NaK3Sn3Se8 ($E_g$ = 2.2 eV) is a semiconductor.

LaIrSi is metallic, so its bandgap is 0 eV.

LaIr5 is a metal, with no bandgap.

In3Ir is a metallic conductor, and has no bandgap.